The band gap is 2.43 eV for cadmium gallium selenide (CdGa₂Se₄), 1.2 eV for antimony(III) selenide (Sb₂Se₃), 1.48 eV for Pb₃Se₂Br₂, 1.77 eV for GaSe0.32Te0.68, 0.27 eV for lead(II) selenide and 2.53 eV for Hg₄BiSe₂Cl₅.